CsCl is known to have a band gap of about 8.3 eV.

CsHfCuSe₃ is a semiconductor. Its band gap is 1.2 eV.

CsTe₂O₆ has a 1.36 eV band gap.

CsYSiS₄ is characterized by a band gap of around 3.8 eV.